Reported measurements

compound, source, value [degC per mol% Sr]
"LaGaO3 (R-3c): Approximate fall in the orthorhombic-to-rhombohedral (R-3c) transition temperature per mol% of La replaced by Sr, between 4 and 12 mol% Sr (positive means the transition moves to lower temperature)", lab-measured, 2